{"formula": "Y4CdIr (F-43m, powder)", "source": "measured", "unit cell": "a = 13.599 Å"}
{"formula": "NaPt3O4 (Pm-3n)", "source": "measured", "unit cell": "a = 5.689 Å, 11.51 Å³ per atom"}
{"formula": "Ti0.9Nb0.1S2 (P-3m1)", "source": "measured", "unit cell": "a = 3.401 Å, c = 5.71 Å"}
{"formula": "C8H14CoO12 (P-1, 298 K)", "source": "measured", "unit cell": "9.14 Å³ per atom"}
{"formula": "Na3MnF6 (P21/c)", "source": "measured", "unit cell": "12.55 Å³ per atom"}
{"formula": "RbAlF4 (Pmmn)", "source": "measured", "unit cell": "a = 7.225 Å, b = 7.229 Å, c = 6.262 Å, 13.63 Å³ per atom"}
{"formula": "C4H8O5N2 (P21/c, 216 K)", "source": "measured", "unit cell": "9.14 Å³ per atom"}
{"formula": "Ba2Cu2Ni(SeO)2 (I4/mmm, powder)", "source": "measured", "unit cell": "a = 4.113 Å, c = 19.445 Å"}
{"formula": "CeOs4Sb12 (Im-3)", "source": "measured", "unit cell": "a = 9.301 Å"}
{"formula": "CsSmMnSe3 (Cmcm, 153 K)", "source": "measured", "unit cell": "a = 4.262 Å, b = 15.715 Å, c = 11.223 Å"}
{"formula": "Ba2P7Cl (P21/m)", "source": "measured", "unit cell": "25.27 Å³ per atom"}
{"formula": "Zn0.51Ga0.49N0.49O0.51 (P63mc)", "source": "measured", "unit cell": "a = 3.224 Å, c = 5.206 Å"}
{"formula": "CaNbO2N (Pnma)", "source": "measured", "unit cell": "a = 5.641 Å, b = 7.907 Å, c = 5.555 Å"}
{"formula": "C10H8O5 (P-1, 150 K)", "source": "measured", "unit cell": "10.29 Å³ per atom"}
{"formula": "In2PO5 (P-1)", "source": "measured", "unit cell": "12.28 Å³ per atom"}
{"formula": "NdCrAsO (P4/nmm, 300 K)", "source": "measured", "unit cell": "a = 3.97 Å, c = 8.876 Å, 17.49 Å³ per atom"}